Calcium gallium sulfide (CaGa₂S₄)'s band gap is around 4.2 eV.

In1.6Ga0.4HgSe4 exhibits a band gap of 1.69 eV.

Neodymium gallium oxide (NdGaO₃) has a 3.8 eV band gap.

What is the band gap of ZnGaTe₂? It is about 1.2 eV.

Cu0.665Ga0.635Ge0.36S2 exhibits a band gap of 2.28 eV.

Dy₃GaS₆ (Eg = 2.8 eV) is a semiconductor.